thallium arsenic selenide (Tl3AsSe3)
Band gap: 1.3 eV

LaOs4As12
Band gap: 0 eV

AgHgAsS3
Band gap: 1.9 eV

cadmium tin arsenide (CdSnAs2)
Band gap: 0.26 eV

YZnAsO
Band gap: 1.9 eV

zinc arsenide
Band gap: 0.93 eV